| Crystal | Bandgap (eV) |
|---|---|
| KPb₂C₂O₆F | 3.9 |
| La₄Se₃O₄ | 1.89 |
| vanadium(III) oxide chloride (VOCl) | 2.0 |
| Bi₂Ga₄O₉ | 2.75 |
| cerium scandate | 2.91 |
| dysprosium vanadate | 3.72 |